The valence and conduction bands of magnesium cobalt hydride are separated by 2.0 eV.

The gap of BaCo₂As₂ is 0 eV, as it is metallic.

Cobalt digermanide (CoGe₂) is metallic, so its gap is 0 eV.

Tricobalt boride is metallic, so its gap is 0 eV.